Measured properties

CeAuSb2 (P4/nmm, give or take 0.2, the amplitude of a sinusoidal spin-density wave, at 2 K, by neutron diffraction, on a single crystal, for Ce) | lab-measured | ordered moment 1.8 μB
Mn3Ni20P6 (Fm-3m, powder, for Mn, 4 K) | lab-measured | ordered moment 4.3 μB
Nd2Zr2O7 (Fd-3m, powder, pyrochlore, for Nd) | lab-measured | ordered moment 1.15 μB
MnAs (P63/mmc, for Mn, 4 K) | lab-measured | ordered moment 3.3 μB
TbN (Fm-3m, powder, for Tb) | lab-measured | ordered moment 7 μB
Co2Ti0.8Nb0.2Al (Fm-3m, for Co) | lab-measured | ordered moment 0.56 μB
Cr2As (P4/nmm, for Cr) | lab-measured | ordered moment 1.34 μB
Ca3LiOsO6 (R-3c, powder, for Os) | lab-measured | ordered moment 2.2 μB
Mn2Sb (P4/nmm, for Mn) | lab-measured | ordered moment 2.13 μB
Sr2YOsO6 (P21/c, powder, for Os) | lab-measured | ordered moment 1.91 μB
CeRu2Al10 (Cmcm, for Ce) | lab-measured | ordered moment 0.34 μB
Mn2FeMoO6 (R3, powder, for Mo, 10 K) | lab-measured | ordered moment 1.1 μB
V1.8Ti0.2O3 (R-3c, for V) | lab-measured | ordered moment 0.3 μB
Sr2Mn3Sb2O2 (I4/mmm, powder, for Mn, 4 K) | lab-measured | ordered moment 3.4 μB
UAuSn (P63/mmc, for U) | lab-measured | ordered moment 1.1 μB
Mn3Sn (P63/mmc, hexagonal, AB-stacked breathing kagome, for Mn) | lab-measured | ordered moment 3 μB
LiNiPO4 (Pnma, olivine, for Ni) | lab-measured | ordered moment 2.2 μB
Cr0.45Pt0.55Te2 (P-3m1, for Cr, 2 K) | lab-measured | ordered moment 2.37 μB
Mn3CoSi0.5Ge0.5 (P213, for Mn, 10 K) | lab-measured | ordered moment 2.12 μB
Cu2FeSiS4 (Pmn21, give or take 0.1, at 2 K, by neutron diffraction, on a powder, for Fe) | lab-measured | ordered moment 2.9 μB
Nd2O3 (P-3m1, ceramic, trigonal A-type, for Nd, 0.28 K) | lab-measured | ordered moment 1.87 μB
FeV2O4 (Fd-3m, spinel, for V) | lab-measured | ordered moment 0.85 μB
CuMnAs (P4/nmm, film, tetragonal Cu2Sb type, for Mn, 300 K) | lab-measured | ordered moment 3.6 μB